Experimental results

Ge3Bi2O9 (P63/m, for ²⁰⁹Bi, at 77 K, by nuclear quadrupole resonance, on a powder, for Bi) by measurement -> quadrupole coupling 619 MHz